For YbAs, the band gap is zero. What is the band gap of YbNbO4? It is around 4.9 eV. YbPd has no band gap: it is a metal. The band gap of Yb(MnSb)2 is approximately 0.4 eV.